The gap is 0.6 eV for vanadium(III) oxide (V₂O₃), 3.1 eV for sodium vanadium trioxide (NaVO₃), 0 eV for V₃Ge and 2.66 eV for DyV₂BiO₈.